Reported measurements

C12H12Br4CuN2 (P-1, 120 K) by measurement -> unit cell 12.62 Å³ per atom
KNi2Se2 (I4/mmm, powder, tetragonal ThCr2Si2-type) by measurement -> unit cell a = 3.91 Å, c = 13.414 Å
TiPt (Pmma, powder) by measurement -> unit cell a = 4.55 Å
V2Cu2O7 (Fdd2) by measurement -> unit cell a = 8.383 Å, b = 20.645 Å, c = 6.442 Å, 12.67 Å³ per atom